The accepted value for the band gap of CeSF is approximately 2.08 eV.

CeIr₃ is a metallic conductor, and has no band gap.